With a bandgap of about 3.16 eV, Li0.2Zn0.8Ge1.2Ga0.8N3 is a wide-gap material.

Zn2In2S5 has a 2.62 eV bandgap.

The bandgap of HfZn2 is 0 eV, as it is metallic.

Sr2ZnSn2OS6 has a wider bandgap (3.52 eV) than Na6ZnS4 (3.47 eV).

Ba2ZnCu2(SeO)2 (E_g = 2.22 eV) is a semiconductor.